Ba₃Y₄O₉ possesses a band gap of around 5.59 eV.

Another example is BaSiN₂, with a band gap of approximately 4.1 eV.